The band gap is 0 eV for LaCo2AsN, 0 eV for AlLa3, 4.7 eV for BaLa2ZnO5, 3.33 eV for BaLa2Ti3O10, 0 eV for lanthanum platinum borocarbide (LaPt2B2C), 0 eV for La4As3, 0 eV for La2Rh3Ge5, 5.95 eV for Cs2NaLa0.995Ce0.005Br6, 0 eV for LaVSb3 and 1.6 eV for LaErS3.